| Crystal | Bandgap (eV) |
|---|---|
| Ag2CdGeS4 | 2.32 |
| Cu0.735Ga0.71Ge0.285S2 | 2.11 |